Forbidden gap
- BaPd(SeO₃)₂: 2.15 eV
- strontium gallate (SrGa₂O₄): 4.7 eV